Some typical values of the bandgap are 4.1 eV for LiNb0.75Ta0.25O3, 3.6 eV for NaSbO3, 5.6 eV for LiGaO2, 0 eV for BaPb0.75Bi0.25O3, 1.97 eV for BaPd(IO3)4 and 0.4 eV for Sr(RuO3)2.